Sr2MgMoO6
Band gap: 2.7 eV

NiAl2O4
Band gap: 3.34 eV

LiNb0.25Ta0.75O3
Band gap: 4.18 eV

SrGeOS2
Band gap: 3.9 eV

Sm2O3
Band gap: 5.0 eV

Pr3IrO7
Band gap: 0.5 eV

KBe2BO3F2
Band gap: 8.43 eV

Sb5O7I
Band gap: 3.3 eV

Bi12GeO20
Band gap: 3.25 eV

Ca2P2O7
Band gap: 8.3 eV